Some typical values of the forbidden gap are 0 eV for WP2 and 2.1 eV for GaAs0.4P0.6.